What is the gap of yttrium orthoniobate? It is around 4.4 eV.

Dysprosium orthoniobate (Eg = 4.93 eV) is a wide-gap material.

The valence and conduction bands of barium metastannate (BaSnO3) are separated by 3.1 eV.

Cd2Re2O7 is a metallic conductor, and has no gap.

Li2Co(WO4)2 is a semiconductor whose gap is around 2.96 eV.

The conduction band of zirconium oxide lies 5.8 eV above its valence band.